RbEr2AsS7
Bandgap: 2.42 eV

La0.92Bi1.08S3
Bandgap: 0.98 eV